Laboratory data

Tb (P63/mmc) | measured | Poisson's ratio 0.258
Ti3AlCN (P63/mmc, 300 K) | measured | Poisson's ratio 0.209
NaF (Fm-3m) | measured | Poisson's ratio 0.236
Ti3SiC2 (P63/mmc, polycrystal) | measured | Poisson's ratio 0.2
Ti2AlN (P63/mmc) | measured | Poisson's ratio 0.238
Y (P63/mmc) | measured | Poisson's ratio 0.244
TiSi2 (Cmcm, film) | measured | Poisson's ratio 0.27
Sm2SrAl2O7 (I4/mmm, polycrystal) | measured | Poisson's ratio 0.223